{"formula": "C5H10O2N10 (P-1, 100 K)", "source": "experimental", "unit cell": "10.41 Å³ per atom"}
{"formula": "Na3GdBr6 (R-3)", "source": "experimental", "unit cell": "a = 7.371 Å"}